Ir₂La is a metallic conductor, and has no energy gap.

What is the energy gap of Kr? It is 11.61 eV.

It takes around 6.2 eV to lift an electron across the energy gap of KI.

The conduction band of K₂PtI₆ lies around 1.36 eV above its valence band.

K₂Au₂SnS₄ possesses an energy gap of 2.78 eV.

Another example is KHfCuSe₃, with an energy gap of 1.3 eV.

K2Mg0.5Zn2.5Se4 is a wide-gap material with an energy gap of about 3.06 eV.

K₂Ti₄O₉ has a 3.54 eV energy gap.

For KH₃(SeO₃)₂, E_g = 4.88 eV.

How wide is the energy gap in KBiO₃? It's 2.04 eV.